V2O3
Forbidden gap: 0.6 eV

YOF
Forbidden gap: 7.2 eV

Ba3Y4O9
Forbidden gap: 5.59 eV

AgBiO3
Forbidden gap: 0.87 eV